Band-gap energy
- PrB2Rh2C: 0 eV
- diiron boride: 0 eV